The accepted value for the band gap of Ag2GeTe3 is 0.25 eV.

What is the band gap of calcium monotelluride (CaTe)? It is about 4.1 eV.

CsZnGdTe3 has a wider band gap (2.12 eV) than copper aluminum ditelluride (2.06 eV).